Laboratory data

According to lab measurements, Sr2Pd0.95Fe0.05O3 (Immm, doped, orthorhombic Sr2CuO3 type, 295 K) has a unit cell of a = 3.542 Å, b = 3.971 Å, c = 12.813 Å.

In the laboratory, SiO2 (P43212, 293 K) shows a unit cell of a = 7.446 Å, c = 8.584 Å, 13.22 Å³ per atom.

According to lab measurements, Sr3Ir2O7 (I4/mmm, tetragonal Ruddlesden-Popper n=2, 300 K) has a unit cell of a = 3.897 Å, c = 20.892 Å.

In the laboratory, Fe2.43Ga0.57O4 (Fd-3m, nanostructure) shows a unit cell of a = 8.374 Å.